The gap is 1.65 eV for CuGa0.95In0.05Se2, 1.07 eV for BiCuSO, 1.33 eV for CuBiSeCl2 and 1.7 eV for KHfCuS3.